Sn0.97Ni0.03O2 (Eg = 3.76 eV) is a wide-gap material.

What is the gap of V2O3? It is around 0.6 eV.

Li2PdO3 is known to have a gap of 2.29 eV.

The gap in LuFe2O4 amounts to 0.5 eV.

Gd2InSbO7 is characterized by a gap of around 2.9 eV.

Pb2VO2(SeO3)2Cl has a gap of around 2.41 eV.

The accepted value for the gap of RbLaTa2O7 is about 3.88 eV.

Consider Bi3O4Cl, which has a gap of 2.8 eV.

The gap of PbCrO4 (2.3 eV) is narrower than that of CdTiO3 (2.8 eV).